| Crystal | $E_g$ (eV) |
|---|---|
| CuBS2 | 3.61 |
| YSeBO2 | 3.45 |